For Zn₅In₂S₈, the band gap is approximately 2.84 eV.

Copper disulphide has a band gap of 0 eV. It is a metal.

ZnS0.7O0.3 is a wide-gap material whose band gap is 3.1 eV.

For BaHf0.64Zr0.36S3, E_g = 1.96 eV.

Calcium indium sulfide is a semiconductor. Its band gap is 1.98 eV.

Consider SnS1.7Se0.3, which has a band gap of around 1.87 eV.